Consider AgPbBiTe3, which has an energy gap of around 0.28 eV.

With an energy gap of 0.2 eV, PbBi4Te7 is a narrow-gap material.

What is the energy gap of Pb2MoO5? It is 4.25 eV.

Pb0.67La0.22TiO3 is known to have an energy gap of 3.26 eV.

The valence and conduction bands of SrPbO3 are separated by 1.76 eV.

The conduction band of Pb0.93Sn0.07Te lies 0.16 eV above its valence band.

BaPb3 is a metal, with no energy gap.

Sr1.3Pb0.7GeSe4 possesses an energy gap of 1.65 eV.

The energy gap of PbGd2Te4 is about 0.46 eV.

Take the energy gap of CsPb2Cl1.77Br3.23 to be around 3.91 eV.